Th3Al2 is metallic, so its bandgap is 0 eV. Take the bandgap of CuAlBr4 to be about 4.39 eV. It takes 1.6 eV to lift an electron across the bandgap of AlSb. PdAuScAl has no bandgap: it is a metal.